KSnAs
Band gap: 0.65 eV

AsRh
Band gap: 0 eV

LaOMnAs
Band gap: 1.07 eV

ZnSnAs2
Band gap: 0.7 eV

CaCsFe4As4
Band gap: 0 eV

LiAsSe2
Band gap: 1.06 eV

FeAsS
Band gap: 0.78 eV

As4S4
Band gap: 2.5 eV

As0.72P0.28
Band gap: 0.17 eV

As0.19P0.81
Band gap: 0.2 eV